The conduction band of CsTe2O6 lies 1.36 eV above its valence band.

What is the forbidden gap of In2Mo6Te6? It has none, as it is a metal.

Consider Tl2SnTe5, which has a forbidden gap of 0.25 eV.

PtBiTe is a metal, with no forbidden gap.